Samarium sesquitelluride (Sm2Te3) is a semiconductor whose band gap is 0.7 eV. Samarium(II) telluride possesses a band gap of 0.63 eV. SmMo6Se8 is a metal, with no band gap. Take the band gap of samarium tantalate (SmTaO4) to be around 3.68 eV.